$E_g$(barium yttrium tantalate) = 4.6 eV.

The accepted value for the band gap of barium digermanide (BaGe₂) is about 1.0 eV.

The valence and conduction bands of barium triselenide (BaSe₃) are separated by approximately 1.6 eV.

For BaZr0.8Sn0.2O3, $E_g$ = 4.5 eV.